The accepted value for the bandgap of LaSF is 2.8 eV. LaRh3Si2 is metallic, so its bandgap is 0 eV. Another example is Kr, with a bandgap of around 11.61 eV. K2SnAs2S6's bandgap is around 1.89 eV. The bandgap of KV3O8 is 1.91 eV. KCuCe2S6 has a 1.8 eV bandgap.